Pb0.91Ge0.09Se
Bandgap: 0.28 eV

UPt2Ge2
Bandgap: 0 eV

BaGe2
Bandgap: 1.0 eV

SrNi2Ge2
Bandgap: 0 eV

UFe2Ge2
Bandgap: 0 eV

Ca3Ge13Rh4
Bandgap: 0 eV